Measured properties

- Si (Fd-3m, 300 K): thermal conductivity of the isotopically enriched crystal (experimental) 155 W/(m K)
- C (Fd-3m, polycrystal, 295 K): thermal conductivity of the isotopically enriched crystal (experimental) 2430 W/(m K)